Eg(BaIn₂Se₄) = 2.62 eV.

For KInSn₂S₆, Eg = 2.17 eV.

In₂O₃ is a semiconductor whose forbidden gap is 2.8 eV.

Going from GaInP₂ to Al1.04In0.96P2, the forbidden gap rises from 1.9 eV to 2.3 eV.

The forbidden gap of In₂Se₃ (R3m) is 1.35 eV.